Reported measurements

C8H4FNO (P21/c, 100 K) | lab-measured | unit cell 10.04 Å³ per atom
Ba0.995Ce0.005TiO3 (P4mm, doped, tetragonal perovskite, 296 K) | lab-measured | unit cell a = 4.003 Å